Table 6. Band gap of some solids
Material	$E_g$ (eV)
CaFe2O4	1.9
BaZr0.9999Bi0.0001O3	4.9
Sr18Ge9O5S31	3.61
Gd4Ti(SeO)4	0.38
LaO	0
AgScO2	3.8